By experiment, one obtains for Mn3O4 (I41/amd, by magnetisation and heat capacity, on a single crystal) a Curie temperature of 42 K.

By experiment, one obtains for Fe3C (Pnma) a Curie temperature of 483 K.